Al₂Y is metallic, so its band gap is 0 eV.

Another example is Xe, with a band gap of 9.3 eV.

The accepted value for the band gap of NaFe(WO₄)₂ is around 2.3 eV.

With a band gap of 3.0 eV, Bi₂W₂O₉ is a semiconductor.